| Material | Band gap (eV) |
|---|---|
| CsBaAsS₄ | 2.91 |
| CsMgI₃ | 4.8 |
| Cs1.96K0.04AgBiBr6 | 1.75 |
| CsAu | 2.5 |
| Cs₂TeBr₆ | 2.2 |
| Cs2NaLa0.995Ce0.005Br6 | 5.95 |